For SmSF, the band gap is about 2.53 eV.

For Sm₂Ti₂O₇, the band gap is around 3.5 eV.